The valence and conduction bands of CoC2(SN)2 are separated by about 3.2 eV. Consider Ni(CN)2, which has a bandgap of approximately 2.0 eV. Going from C5H6IN3O2 to KSrCO3F, the bandgap rises from 2.53 eV to 6.36 eV. C26H16's bandgap is about 1.4 eV. Rb2PdC2 ($E_g$ = 2.77 eV) is a semiconductor.